How wide is the gap in Nb₂SnO₆? It's approximately 2.3 eV. $E_g$(Mg₃(VO₄)₂) = 3.85 eV. Consider samarium oxychloride, which has a gap of approximately 4.74 eV. Take the gap of U₃F₁₂(H₂O) to be approximately 3.8 eV.